Reported measurements

- TaGaNi2 (Fm-3m): unit cell (lab-measured) a = 5.933 Å, 13.05 Å³ per atom